The accepted value for the forbidden gap of zinc cyanamide is about 4.32 eV. Ru₂YZn₂₀ is metallic, so its forbidden gap is 0 eV.